E_g(dysprosium oxide chloride (DyOCl)) = 5.72 eV.

Cd4P2Cl3 has a 2.21 eV gap.